Hf3Co(CuS4)2 is a narrow-gap material. Its band gap is 0.22 eV.

HfNi2Sn has a band gap of 0 eV. It is a metal.

Hafnium (Hf) has a band gap of 0 eV. It is a metal.

NH4H2PO4 possesses a band gap of 6.8 eV.

U3F12(H2O) exhibits a band gap of approximately 3.8 eV.

For lanthanum dihydride, the band gap is zero.

C16H24Cl4CuN2 possesses a band gap of 2.53 eV.

The conduction band of dihydrogen monoxide (H2O) lies 7.4 eV above its valence band.

Ba1.724H2.447Cl exhibits a band gap of 3.1 eV.

The band gap in SiHO0.14 amounts to about 2.47 eV.